Experimental results

| formula | value [× 10⁻⁵], experimental |
|---|---|
| SiO2 (P3121): change of the extraordinary refractive index at 587.6 nm when hydrostatic pressure is raised from 1 bar to 962 bar (negative: the index falls), at 298 K, reproducible to 2e-5 | 107 |